{"formula": "Ga2O3 (C2/m, powder): Onset pressure of the monoclinic (C2/m) to corundum (R-3c) change in bulk Ga2O3 compressed in nitrogen at room temperature; lower end of the reported 6.5-7 GPa. An onset on compression, not an equilibrium pressure", "source": "measured", "value [GPa]": 6.5}
{"formula": "LaCo5 (P6/mmm, powder, 295 K): Lower end of the pressure range (about 12 to 18 GPa) over which the axial ratio a/c shows an anomaly, with no change of lattice symmetry, on compression at room temperature", "source": "measured", "value [GPa]": 12}
{"formula": "BaLiF3 (Pm-3m): Bulk modulus B0 = -V dP/dV at zero pressure, from the shrinking of the cubic cell under pressure (the phase stays stable up to about 50 GPa)", "source": "measured", "value [GPa]": 75.9}
{"formula": "CaSi2 (R-3m, 783 K): Pressure at which rhombohedral (R-3m) CaSi2 transforms to the tetragonal alpha-ThSi2-type (I41/amd) structure when heated to 783 K", "source": "measured", "value [GPa]": 5.76}
{"formula": "AgBiSe2 (R-3m, powder): Approximate applied pressure (compression in all directions, not uniaxial) at which the Raman line widths of the A1g and Eg(1) phonons of rhombohedral beta-AgBiSe2 change anomalously, attributed to an electronic topological transition", "source": "measured", "value [GPa]": 2.8}
{"formula": "SiO2 (P3121): Pressure at which the alpha-quartz phase transforms on compression with 9% of Si replaced by Ge; it falls as Ge is added (about 20 GPa is quoted for pure quartz)", "source": "measured", "value [GPa]": 11}
{"formula": "Si (Fd-3m, diamond cubic, 300 K): third-order combination E2 = 2C112+C123, earlier experiment (ref. 4)", "source": "measured", "value [GPa]": -997}
{"formula": "Sb (R-3m, powder, 300 K): Pressure at which antimony (R-3m at ambient pressure) becomes body-centred cubic (Im-3m, Sb-III) on static compression at 300 K; the bcc phase forms from the intermediate host-guest phase Sb-II, not directly from R-3m", "source": "measured", "value [GPa]": 28.8}